Nb3Br8
Band gap: 0.37 eV

Ti70Nb30
Band gap: 0 eV